{"formula": "Al0.507Ga0.493N (P63mc, at 632.8 nm, wurtzite (hexagonal), along c)", "source": "measured", "refractive index": 2.3}
{"formula": "InP (F-43m, at 2000 nm)", "source": "measured", "refractive index": 3.1}